Reported measurements

Ta2FeB2 (P4/mbm, powder) | experimental | unit cell a = 5.86 Å, c = 3.28 Å
LiMn2O4 (Fd-3m) | experimental | unit cell a = 8.24 Å, 10.0 Å³ per atom